Gap
- TlBiP2Se6: 1.23 eV
- bismuth silicon oxide (Bi12SiO20): 3.25 eV
- SiBiTe3: 0.25 eV
- lithium bismuthide (Li3Bi): 0.7 eV
- bismuth sulfide (Bi2S3): 1.3 eV
- BiCuOS0.5Se0.5: 0.89 eV